Measured properties

Q: What unit cell has been measured for YDyV2O8 (I41/amd)?
A: a = 7.134 Å, c = 6.299 Å.

Q: What unit cell has been measured for YCu (Pm-3m, 300 K)?
A: a = 3.477 Å.

Q: What unit cell has been measured for LiZnAsH2O5 (Pna21, 293 K)?
A: a = 10.863 Å, b = 8.301 Å, c = 5.16 Å, 11.63 Å³ per atom.

Task: give the experimental result for V3B4 (Immm).
Answer: unit cell a = 2.986 Å, b = 3.03 Å, c = 13.18 Å, 8.52 Å³ per atom

Task: give the experimental result for RbSmP4O12 (C2/c).
Answer: unit cell 13.73 Å³ per atom

Task: give the experimental result for K3CaV5O15 (Cmme).
Answer: unit cell a = 15.688 Å, b = 25.953 Å, c = 7.804 Å, 16.55 Å³ per atom

Task: give the experimental result for C8H2Br2O3 (P-1, 297 K).
Answer: unit cell 14.32 Å³ per atom

Task: give the experimental result for Cr2AgTe4 (Fd-3m).
Answer: unit cell a = 11.371 Å, 26.25 Å³ per atom